Experimental results

composition	unit cell (lab-measured)
CoPH5CNO3F2 (C2/c, 100 K)	9.87 Å³ per atom
C4H8CuN2O4 (P21/c, 298 K)	b = 5.116 Å
CuH4Pb2Cl2O4 (P4mm)	a = 5.88 Å, c = 5.5 Å, 14.63 Å³ per atom
C10H7F3O3 (P-1, 100 K)	10.09 Å³ per atom
La0.2Nd0.2Sm0.2Gd0.2Yb0.2B6 (Pm-3m, cubic CaB6-type)	a = 4.135 Å
LiCrO2 (R-3m, powder, alpha-NaFeO2 type layered, hexagonal setting)	a = 2.895 Å, c = 14.389 Å
HfGe2 (Cmcm, polycrystal)	b = 14.885 Å
VFe2Sn (Fm-3m)	a = 5.959 Å, 13.23 Å³ per atom